Ba0.999Eu0.001ClI
Band gap: 6.26 eV

Na₃Sn₂ClF₆
Band gap: 3.88 eV

thorium nitride chloride
Band gap: 3.79 eV

niobium pentachloride
Band gap: 2.7 eV

Cu(OH)Cl
Band gap: 2.4 eV

SrBiClO₂
Band gap: 3.5 eV